| Compound | Band gap (eV) |
|---|---|
| Ga2Se0.6Te2.4 | 1.2 |
| Ga0.90In0.10Se | 1.92 |
| RbGaGeS4 | 3.26 |
| CsGaSe3 | 2.17 |